The bandgap is 2.0 eV for lanthanum tantalum oxynitride (LaTaON2), 3.7 eV for LiLaMgWO6, 2.9 eV for tritin tetroxide (Sn3O4), 3.5 eV for Sr2Co(BO3)2, 3.52 eV for strontium orthotitanate and 4.3 eV for lead(II) selenate (PbSeO4).